Li2CdSnS4 (Eg = 3.26 eV) is a wide-gap material.

For RbTaGeS5, the bandgap is approximately 1.92 eV.

The bandgap in Cu2GeS1.8Se1.2 amounts to approximately 1.43 eV.

With a bandgap of around 1.63 eV, Cs2Hg6S7 is a semiconductor.

TlTaS3 has a bandgap of about 0.78 eV.

With a bandgap of about 2.3 eV, La3GaS5O is a semiconductor.

The bandgap in RbBiGeS4 amounts to 2.23 eV.

For Hf3SeS5, Eg = 1.73 eV.

ZnTm2S4 (Eg = 3.6 eV) is a wide-gap material.

The accepted value for the bandgap of Cs2Sb2Sn3S10 is approximately 2.34 eV.